CuGaSSe
Band gap: 2.08 eV

nickel phosphorus triselenide
Band gap: 1.2 eV

copper tantalum selenide
Band gap: 2.35 eV

Rh4Sc5Si10
Band gap: 0 eV